composition	standard entropy (measured) [J/(mol K)]
InTe (I4/mcm, 298.15 K)	102
Ge4Bi2Te7 (R-3m, polycrystal, 298 K)	654.8
Cr0.4546Te0.5454 (C2/m, 298.15 K)	42.79
Li12Si7 (Pnma, 298 K)	423.1
NiSi (Pnma, 298.15 K)	47.58
NaI (Fm-3m, 298.15 K)	98.5
Ca2Fe2O5 (Pnma, 298.15 K)	188.8
Ag3Sb (Pmm2, 298.15 K)	195.9
TiO2 (Pbcn, polycrystal, 298.15 K)	46.5
CaTiO3 (Pnma, 298.15 K)	93.6
Mg3(PO4)2 (P21/c, 298.15 K)	189.2
CuS (P63/mmc, 298.15 K)	67.4
SiO2 (Cc, 298.15 K)	43.89
CoF2 (P42/mnm, 298.15 K)	81.99
BeF2 (P3121, 298.15 K)	53.34
Ag9TlTe5 (R-3c, 298 K)	800.2